[lab-measured] Ti3Al0.64Sn0.36C2 (P63/mmc): unit cell = a = 3.096 Å, c = 18.61 Å
[lab-measured] K3RhC6N6 (Pbcn, 296 K): unit cell = a = 10.509 Å, b = 8.457 Å, c = 13.581 Å, 18.86 Å³ per atom
[lab-measured] SrMg6Ga6Se16 (P-6, 300 K): unit cell = a = 17.611 Å, c = 7.768 Å, 23.98 Å³ per atom
[lab-measured] CaPAu (P63/mmc): unit cell = a = 4.245 Å, c = 7.87 Å, 20.47 Å³ per atom
[lab-measured] Bi4Te5 (P-3m1): unit cell = c = 54.33 Å
[lab-measured] RbInS2 (C2/c, 153 K): unit cell = a = 11.065 Å, b = 11.064 Å, c = 15.58 Å
[lab-measured] Co2.5Al0.5O4 (Fd-3m): unit cell = a = 8.089 Å
[lab-measured] C16H14FeSe2 (P1, 293 K): unit cell = 11.29 Å³ per atom
[lab-measured] Ge (Ia-3): unit cell = a = 6.932 Å
[lab-measured] C14H36I4N2Pb (P21/c, 253 K): unit cell = 11.53 Å³ per atom
[lab-measured] Ba3Sb2O (Pbam, 293 K): unit cell = a = 12.423 Å, b = 12.63 Å, c = 5.101 Å, 33.35 Å³ per atom
[lab-measured] GdCuSn (P63mc): unit cell = c = 7.363 Å